The band gap is 0 eV for K8Na3Tl13, 11.61 eV for Kr, 3.4 eV for KLaGeS4, 3.1 eV for La3Ge2S8I, 0 eV for LaRhIn5 and 0 eV for LaGa2.